LaTmS₃ exhibits a band gap of around 1.6 eV.

The band gap of La₅Ge₃ is 0 eV, as it is metallic.

La₄Ti₃O₁₂ is characterized by a band gap of 3.9 eV.

LaZnAsO is a semiconductor. Its band gap is 1.5 eV.

Lanthanum digermanide (LaGe₂) has a band gap of 0 eV. It is a metal.

Another example is Li₂La₂Ti₃O₁₀, with a band gap of about 3.64 eV.

What is the band gap of lanthanum tritelluride (LaTe₃)? It has none, as it is a metal.

LaNi₂Ge₂ is a metallic conductor, and has no band gap.

La₄InSbS₉ ($E_g$ = 2.07 eV) is a semiconductor.

La₃Pt₄ is a metal ($E_g$ = 0 eV).